Values from experiment

RbVF6 (R-3, powder) | measured | unit cell a = 7.51 Å
Dy4RuMg (F-43m, powder) | measured | unit cell a = 13.67 Å
C7H9NO4S (P-1, 295 K) | measured | unit cell 9.1 Å³ per atom
GdTiGe (I4/mmm) | measured | unit cell a = 4.06 Å, c = 15.41 Å, 21.2 Å³ per atom
LaSI (Pbca, powder, 293 K) | measured | unit cell b = 14.59 Å
Na0.9831FeO2 (R-3m) | measured | unit cell a = 3.02 Å, c = 16.07 Å
KNaCuSi4O10 (P-1) | measured | unit cell 13.4 Å³ per atom
Li2SbAu (F-43m) | measured | unit cell a = 6.44 Å, 16.7 Å³ per atom
TiTe2 (P-3m1) | measured | unit cell a = 3.77 Å, c = 6.54 Å, 26.9 Å³ per atom
InSb (F-43m) | measured | unit cell a = 6.49 Å, 34.1 Å³ per atom
NaZnPO4 (P21/c) | measured | unit cell 12.7 Å³ per atom
C7H8CuO9 (P21/c, 293 K) | measured | unit cell 10.3 Å³ per atom
RbLaS2 (R-3m, powder) | measured | unit cell a = 4.29 Å, c = 22.89 Å
BaYbSi2Al2O2N5 (P63mc, powder, SrYb[Si4N7] type, Si/Al and O/N substituted) | measured | unit cell a = 6.08 Å, c = 9.9 Å
TiFe0.4Ni1.6Al (Fm-3m, Heusler, Fe/Ni mixed on 8c, Ti/Al ordered) | measured | unit cell a = 5.89 Å
Eu2Mg3Cu9As7 (P-6, 296 K) | measured | unit cell a = 10.04 Å, c = 4.04 Å